Measured properties

Ga2O3 (C2/m): Linear compressibility of the c axis of bulk β-Ga2O3 under pressure: fractional shortening per GPa (positive means the axis shrinks) by measurement -> value 8.8 1e-4 1/GPa